Values from experiment

When InAs (F-43m) is measured, the bulk modulus is 57.9 GPa. When NaNO3 (R-3c) is measured, the bulk modulus is 25.8 GPa. Researchers measured Mg(IO3)2 (P21, powder) and found that its bulk modulus is 22.2 GPa. When BN (F-43m, zincblende) is measured, the bulk modulus is 387 GPa. Researchers measured Cd(InS2)2 (Fd-3m, powder) and found that its bulk modulus is 78 GPa. Researchers measured BN (F-43m, zinc blende) and found that its bulk modulus is 400 GPa. When As2O3 (Fd-3m) is measured, the bulk modulus is 10.78 GPa. Researchers measured Cs2Pb(ICl)2 (I4/mmm, powder) and found that its bulk modulus is 16.8 GPa. When CdGa2Se4 (I-4, defect chalcopyrite) is measured, the bulk modulus is 42 GPa. When InCuSe2 (I-42d) is measured, the bulk modulus is 72 GPa. When MgSiO3 (Pbca) is measured, the bulk modulus is 107.6 GPa. Researchers measured KH (Fm-3m, powder) and found that its bulk modulus is 15.6 GPa.